The conduction band of Na2La2Ti3O10 lies 3.5 eV above its valence band. The bandgap of Na6CdS4 (2.92 eV) is narrower than that of caesium sodium bismuth chloride (3.42 eV). Na2Ta4O11 ($E_g$ = 4.3 eV) is a wide-gap material. Li0.2Na0.8AsSe2 is a semiconductor with a bandgap of around 1.57 eV. Na2SrGeS4 is a wide-gap material. Its bandgap is 3.8 eV. Take the bandgap of Na3BiO4 to be around 2.61 eV. Consider NaSb3F10, which has a bandgap of 5.0 eV. It takes around 3.13 eV to lift an electron across the bandgap of NaBiMo1.5W0.5O8. Na2CaV4O12 is a semiconductor whose bandgap is about 2.92 eV.